Bandgap
- IrTi: 0 eV
- Pr₃IrO₇: 0.5 eV
- ErIr₄B₄: 0 eV
- Nb0.6Ir0.4: 0 eV
- Bi₂Ir₂O₇: 0 eV
- GeIrTi: 0 eV